Consider InGaS₃, which has a band gap of 2.73 eV. With a band gap of 1.95 eV, BaGa₂SnSe₆ is a semiconductor. SrFe₂P₂ is a metallic conductor, and has no band gap. For BaFe₂Al₉, the band gap is zero.